Reported measurements

| formula | unit cell, measured |
|---|---|
| GdOs2 (P63/mmc) | a = 5.319 Å, c = 8.838 Å, 18.05 Å³ per atom |
| Na2VP2O8 (P21/c) | 12.26 Å³ per atom |
| SnNb2O6 (C2/c, film, 20 nm) | a = 17.12 Å |
| H12PdC6N2O4 (P-1, 123 K) | 8.60 Å³ per atom |
| Bi2TeI (C2/m, powder, monoclinic layered) | a = 7.58 Å, b = 4.38 Å, c = 17.74 Å |
| Sr3NaIrO6 (R-3c, K4CdCl6-type, hexagonal setting, 300 K) | a = 9.641 Å, c = 11.551 Å |
| NdH3S2O9 (P21/c, 293 K) | 11.44 Å³ per atom |
| Al1.974Fe0.026SiO5 (Pnnm) | a = 7.794 Å |
| LiH2C2O3 (P21/c, 120 K) | 8.86 Å³ per atom |
| MoSe2 (P63/mmc, powder) | a = 3.291 Å, c = 12.937 Å |
| Cs4SrSn3Se9 (R3, 293 K) | a = 14.528 Å, c = 9.685 Å, 34.71 Å³ per atom |
| PH3O4 (P212121, 293 K) | a = 4.619 Å, b = 8.479 Å, c = 14.38 Å, 8.80 Å³ per atom |
| Er2Mn3Si5 (P4/mnc) | a = 10.56 Å, c = 5.398 Å, 15.05 Å³ per atom |
| CuH4Cl2O2 (Pmna, 100 K) | a = 8.04 Å, b = 3.724 Å, c = 7.359 Å, 12.24 Å³ per atom |
| Y2Zr2O7 (Fm-3m) | a = 5.208 Å |
| Ga2Se3 (Cc) | a = 6.66 Å |
| Ca2Sm8(SiO4)6O2 (P63/m, powder, hexagonal oxyapatite, 295 K) | a = 9.467 Å, c = 6.948 Å |
| Rb2U2B12O23F6 (P1, 100 K) | 12.62 Å³ per atom |
| Ag2CdSiS4 (Pmn21, 294 K) | c = 6.524 Å |
| AlCl3 (C2/m) | 22.09 Å³ per atom |
| Ir2Pt (Fm-3m) | a = 3.87 Å |
| La10Er9S27 (C2/m) | 23.56 Å³ per atom |
| CH3F2NOS (P-1, 140 K) | a = 5.22 Å, b = 6.383 Å, c = 7.041 Å |
| Lu6FeSb2 (P-62m) | a = 7.946 Å, c = 4.093 Å, 24.87 Å³ per atom |
| NaK2Sb (P63/mmc) | a = 5.61 Å, c = 10.93 Å |
| Pb0.995In0.005Te (Fm-3m, nanostructure) | a = 6.452 Å |
| Sr2CuTeO6 (I4/m) | a = 5.431 Å, c = 8.466 Å, 12.49 Å³ per atom |
| C14H16N6NiO4S2 (P-1, 123 K) | 11.07 Å³ per atom |
| TiAl2O5 (Cmcm) | a = 3.593 Å, b = 9.436 Å, c = 9.643 Å |
| V4CN3 (Fm-3m) | a = 4.139 Å |
| Na3Bi (P63/mmc) | a = 5.448 Å |
| Ti3AlC2 (P63/mmc, powder) | a = 3.07 Å |